Table 4. Band gap of some solids
Material	$E_g$ (eV)
cesium cadmium tribromide (CsCdBr3)	4.1
Cu2CdGeS1.6Se2.4	1.61
K2Au4CdS4	2.79
CdGa2S2Se2	2.67